For CsHgSbSe3, $E_g$ = 1.65 eV. Take the band gap of RbHfCuSe3 to be 1.2 eV.